The band gap of LiAsSe2 is 1.06 eV.

The band gap of Cu2ZnSnS1.84Se2.16 is approximately 1.27 eV.

It takes approximately 0.65 eV to lift an electron across the band gap of PdSSe.

AgAlSnSe4 exhibits a band gap of approximately 1.85 eV.

Cadmium selenide is a semiconductor whose band gap is 1.74 eV.

For cadmium gallium selenide (CdGa2Se4), Eg = 2.43 eV.